Cs2NaFeCl6 is characterized by a bandgap of around 2.07 eV. For Hg3Te2UCl6, the bandgap is 2.6 eV. Cd2P3Cl is a semiconductor. Its bandgap is around 1.87 eV. Consider CsPbBr2.4Cl0.6, which has a bandgap of 2.41 eV. Another example is Cs2SnCl6, with a bandgap of about 3.9 eV. Another example is Gd2CCl2, with a bandgap of 0.39 eV. PbVO3Cl is characterized by a bandgap of around 2.25 eV. CsPb2Cl1.77Br3.23 is characterized by a bandgap of 3.91 eV. Cs2HfCl6 has a 5.6 eV bandgap. Cs3Sb1.86Bi0.14Cl9 is known to have a bandgap of 2.88 eV.